Sc(IO3)3 exhibits a gap of around 4.52 eV.

Consider Nd2O3, which has a gap of 4.6 eV.

How wide is the gap in HoVO4? It's 3.79 eV.

ZnSnO3 is a wide-gap material with a gap of approximately 3.5 eV.

How wide is the gap in La2O3? It's approximately 6.0 eV.

Bi0.5Y0.5VO4 possesses a gap of 2.7 eV.